- ZrFe2 (Fd-3m): Relative change of the magnetic hyperfine field at the Fe site of ZrFe2 (an indirect gauge of the Fe moment) with hydrostatic pressure, d ln(H_hf)/dp, up to 0.8 GPa; negative means that compression lowers the field's magnitude: value (experimental) -7.3 1e-4 1/kbar
- CdS (Fm-3m): Mean volume compressibility -(1/V) dV/dP of rock-salt CdS between 40 and 60 kbar at room temperature (positive: the volume shrinks as pressure rises): value (experimental) 9.5 1e-4 1/kbar